Band gap
- Sr2GaSbO6: 3.83 eV
- magnesium oxide: 7.8 eV
- scandium niobate (ScNbO4): 4.8 eV
- manganic oxide: 0.45 eV
- CsZn0.25W1.75O6: 3.5 eV
- tellurium dioxide (TeO2): 3.8 eV